compound & method & unit cell \\
\hline
Zn0.88Fe0.12O (P63mc, wurtzite) & experiment & a = 3.257 Å, c = 5.21 Å \\
PbHg3Ti4O12 (Imm2, powder, orthorhombic ferroelectric quadruple perovskite, 5 K) & experiment & a = 7.757 Å, b = 7.704 Å, c = 7.702 Å \\
Mn3O4 (I41/amd) & experiment & a = 5.762 Å, c = 9.439 Å, 11.19 Å³ per atom \\
Sr2BBrN2 (R-3m, powder) & experiment & a = 4.117 Å \\